Band gap
- BaFe2(PO4)2: 1.5 eV
- BaCu2S2: 2.3 eV